Table 6. Bandgap of some solids
Material	Eg (eV)
Ba2FeBiS5	1.28
PbFe0.5Nb0.5O3	2.67
Bi6Fe2Ti3O18	2.5
YbFe4Sb12	0